The bandgap in BaS amounts to 3.8 eV.

Sn4Se3S exhibits a bandgap of approximately 0.94 eV.

The bandgap of Li4MgGe2S7 is 4.12 eV.

ZnS2 is a semiconductor whose bandgap is about 2.7 eV.

Tl4SiS4 is a semiconductor whose bandgap is 2.2 eV.

How wide is the bandgap in S? It's 2.6 eV.